It takes about 2.24 eV to lift an electron across the band gap of Bi₄Cl₃IO₄.

Tl₄CdI₆ (Eg = 2.8 eV) is a semiconductor.

The conduction band of NbI₅ lies 1.0 eV above its valence band.

The band gap in Cs₂SnI₂Cl₂ amounts to about 2.62 eV.